Cu2BaSnS4
Energy gap: 1.95 eV

Ba1.812H2.618Br
Energy gap: 3.1 eV

Ba2SrSc2Cu2S2O5
Energy gap: 3.12 eV

Li2BaGeSe4
Energy gap: 2.4 eV

Ba4In8Sb16
Energy gap: 0.1 eV

Ba1.8H2.6I
Energy gap: 3.1 eV